| Material | Band-gap energy (eV) |
|---|---|
| GeS0.15Se0.85 | 1.21 |
| Rb₂MnP₂Se₆ | 2.41 |
| SnS1.2Se0.8 | 1.71 |
| iron diselenide (FeSe₂) | 0.9 |